| Material | Band gap (eV) |
|---|---|
| KSmGeSe₄ | 2.2 |
| Ge0.914Sn0.086 | 0.59 |
| Li₂EuGeS₄ | 2.54 |
| KGaGeSe₄ | 2.32 |
| Li₂Ga₂GeS₆ | 3.51 |
| Ge₃Rh₅ | 0 |
| GeFe₂O₄ | 2.3 |
| GeAs₂ | 1.06 |
| GeP | 0.9 |
| Cd₁₂Ge₁₇B₈O₅₈ | 4.27 |